The band gap is 4.05 eV for Na3PS4, 0.33 eV for PbTe0.5Se0.35S0.15, 1.55 eV for Ba2BiInS5 and 2.2 eV for Cu2ZnSn0.1Ge0.9S4.